Values from experiment

compound & method & standard entropy [J/(mol K)] \\
\hline
InP (F-43m, 298.15 K) & experiment & 62.1 \\